For Ba0.42Sr0.58Si2, the band gap is around 1.17 eV.

With a band gap of 4.2 eV, BaZr0.5Sn0.5O3 is a wide-gap material.

For BaPd₂As₂, the band gap is zero.

The valence and conduction bands of Ba₂CoWO₆ are separated by around 2.46 eV.

Another example is Cu₂BaSnSe₂S₂, with a band gap of 1.63 eV.

The band gap of Ba₂Sb₂O₂S₃ is 2.78 eV.

For BaLa₄Ti₄O₁₅, the band gap is 3.85 eV.

Ba2Hf0.96Zr1.04S6 exhibits a band gap of about 1.92 eV.

Ba₃SiSe₅ has a wider band gap (2.58 eV) than Ba₃GeTeS₄ (2.5 eV).